C₂₄H₆₆N₆O₃Bi₃I₁₇ possesses a band gap of around 1.59 eV. $E_g$(Ba1.724H2.447Cl) = 3.1 eV. With a band gap of approximately 5.06 eV, Na₂H₃C₃N₃O₄ is an insulator. Cs4HgSe4HO0.5 possesses a band gap of around 1.7 eV.